Band gap
- ZnS0.5Te0.5: 2.36 eV
- Sr2ZnTeO6: 4.14 eV